| Material | Forbidden gap (eV) |
|---|---|
| GaN | 3.4 |
| Y₄GaSbS₉ | 2.06 |
| Cs₂Ga₂Se₅ | 2.08 |
| CuGaSnSe₄ | 1.42 |
| GaP0.5As0.5 | 2.03 |
| GaSe | 2.05 |